| Material | Band gap (eV) |
|---|---|
| SrCo2Al9 | 0 |
| Co2O3 | 1.8 |
| BiCoO3 | 1.7 |
| ThGa4Co | 0 |